Reported measurements

Task: give the experimental result for UGe2 (Cmmm, orthorhombic, Cmmm setting).
Answer: unit cell a = 4.04 Å, c = 4.12 Å

Task: give the experimental result for C9H6AuClN3PS3 (P-1, 100 K).
Answer: unit cell 14.09 Å³ per atom